SnZrSe3
Band gap: 1.07 eV

NaZrCuSe3
Band gap: 1.0 eV

Bi2Zr2O7
Band gap: 2.27 eV

Ga3Zr5
Band gap: 0 eV

Zr5Pt3
Band gap: 0 eV

Ni21Zr8
Band gap: 0 eV

ZrNi2Al
Band gap: 0 eV

Zr5Sn3
Band gap: 0 eV

SiZr3
Band gap: 0 eV

Zr5Sb3
Band gap: 0 eV